| Material | Eg (eV) |
|---|---|
| Al₄SiO₈ | 7.7 |
| CdSiAs₂ | 1.55 |
| Lu₂Si₂O₇ | 7.15 |
| Mn₃Si | 0 |
| Mg₂SiO₄ | 8.7 |
| PrSi | 0 |
| HfSiS | 0 |
| SiB₃ | 2.0 |
| LaSi₅ | 0 |
| Ce₂SiS₅ | 2.34 |